Table 7. Gap of some solids
Material	Eg (eV)
CaCe2S4	2.15
Cu0.645Ga0.615Ge0.38S2	2.28
OsSbS	1.2
Cu2BaSnS4	1.95
Na2ZnSnS4	3.1
Pb9Sb8S21	1.5
RbSnAsS5	2.07
Ag2CdGeS4	2.32
Pb14As6S23	1.38
Cu2Tl2SnS4	1.4